The gap of LaNb3O9 is 3.22 eV. La3InO has no gap: it is a metal. The conduction band of LaFS0.81Se0.19 lies about 2.53 eV above its valence band. LaRh5 has no gap: it is a metal. What is the gap of LaTl3? It has none, as it is a metal. The gap in LaCd3P3 amounts to 0.73 eV.